Laboratory data

Cd0.99In0.01O (Fm-3m, film, optical absorption) | experimental | optical gap 2.54 eV
SmOCl (P4/nmm, powder, tetragonal layered, DyOCl-type, diffuse reflectance spectroscopy) | experimental | optical gap 4.74 eV
Ca2FeClO3 (P4/nmm, from a direct-gap Tauc fit, at an unstated temperature, by optical absorption) | experimental | optical gap 2.19 eV
InSe (R3m, few layer, 4 layers, gamma, layered, photoluminescence, 300 K) | experimental | optical gap 1.55 eV
Cu0.15Bi2Se3 (R-3m, doped, reflectance and ellipsometry, 295 K) | experimental | optical gap 0.6 eV
BaCuTeF (P4/nmm, film, optical absorption) | experimental | optical gap 3.0 eV
Li2SrGeS4 (I-42m, at an unstated temperature, from the absorption edge) | experimental | optical gap 3.75 eV
MnZnTe2 (F-43m, UV-vis-NIR absorption edge) | experimental | optical gap 2.0 eV
RbPb2Br5 (I4/mcm, powder, tetragonal (NH4)Pb2Br5 type, diffuse reflectance UV-Vis, 300 K) | experimental | optical gap 3.36 eV
WS0.88Se1.39 (P63/mmc, film, 1 layer, optical absorption edge) | experimental | optical gap 1.67 eV
CaSnO3 (Pnma, at an unstated temperature) | experimental | optical gap 4.44 eV
CdO (Fm-3m, film, Transmission and reflection) | experimental | optical gap 2.5 eV
Sr3V2O8 (R-3m, powder, diffuse reflectance edge) | experimental | optical gap 3.75 eV
Ti0.9Fe0.1O2 (P42/mnm, film, spectroscopic ellipsometry at room temperature) | experimental | optical gap 3.39 eV
Te2Mo (P63/mmc, film, 2 layers, photoluminescence, 2 K) | experimental | optical gap 1.15 eV
KZn2BBr2O3 (R32, UV absorption edge (206 nm)) | experimental | optical gap 6.01 eV
CdO (Fm-3m, film, 20 nm, optical absorption) | experimental | optical gap 2.69 eV
Zn0.939Al0.061O (P63mc, doped, hexagonal wurtzite, UV-Vis transmittance) | experimental | optical gap 3.45 eV
Kr (Fm-3m, n=1 exciton in vacuum-ultraviolet absorption) | experimental | optical gap 10.17 eV
LaBr3 (P63/m, synchrotron luminescence excitation spectra, 10 K) | experimental | optical gap 5.4 eV
CaO (Fm-3m, at an unstated temperature) | experimental | optical gap 6.9 eV
MgAl2S4 (Pnma, at 13 K, by optical absorption, on a single crystal) | experimental | optical gap 4.33 eV
Cd0.958Y0.042O (Fm-3m, film, transmission) | experimental | optical gap 3.27 eV
YH3 (P-3c1, film, fit of optical transmission edge) | experimental | optical gap 2.66 eV
MoSe2 (P63/mmc, few layer, 2 layers, photoluminescence, 10 K) | experimental | optical gap 1.6 eV
Zn0.952Zr0.048O (P63mc, doped, hexagonal wurtzite, UV-Vis transmission) | experimental | optical gap 3.53 eV
Cs2SnCl5.6Br0.4 (Fm-3m, diffuse reflectance) | experimental | optical gap 3.87 eV
In2Te3 (F-43m, an indirect gap, from a Tauc plot, at an unstated temperature, by spectroscopic ellipsometry, on a polished bulk sample) | experimental | optical gap 1.03 eV
Cu3SbS4 (I-42m, roughly, at room temperature, by diffuse reflectance, on a polycrystal) | experimental | optical gap 0.9 eV
GdMnO3 (Pnma, roughly, taken as an indirect gap, at an unstated temperature, from a Tauc plot of absorption, on a sol-gel sample) | experimental | optical gap 1.2 eV
EuLiPSe4 (Ama2, at an unstated temperature) | experimental | optical gap 2.0 eV
La2NiO4 (Cmce, for charge-transfer excitations, at an unstated temperature) | experimental | optical gap 4.0 eV